silver bismuthate (AgBiO₃)
Energy gap: 0.87 eV

AgSb0.3Bi2.7S5
Energy gap: 0.6 eV

In2Cu0.9AgTe4
Energy gap: 0.89 eV

silver
Energy gap: 0 eV

Cs₂AgF₄
Energy gap: 2.2 eV

AgTlTe₂
Energy gap: 0.6 eV

Ag₂MnSnS₄
Energy gap: 2.0 eV

CdAg₂(PS₃)₂
Energy gap: 2.49 eV

LaAg
Energy gap: 0 eV

Ag₇PbP₃S₁₂
Energy gap: 2.09 eV